## CuCr0.97Mg0.03O2 (R-3m, film, 300 nm, at 1000 nm)
Measured results
refractive index: 2.4

## MgSO11H14 (P212121, powder, at 589 nm, least principal value)
Measured results
refractive index: 1.4

## As2S3 (P21/c, at 671 nm, greatest principal value)
Measured results
refractive index: 3

## MnHO2 (P21/c, at 671 nm, greatest principal value)
Measured results
refractive index: 2.5

## BaCl2O2H4 (P21/c, powder, at 589 nm, middle principal value)
Measured results
refractive index: 1.6

## AlF3 (R-3c, at 589.3 nm, in the basal plane)
Measured results
refractive index: 1.4

## CaSi2(BO4)2 (Pnma, at 589 nm, least principal value)
Measured results
refractive index: 1.6

## Al0.32Ga0.68As0.02Sb0.98 (F-43m, at 1550 nm, 300 K)
Measured results
refractive index: 3.7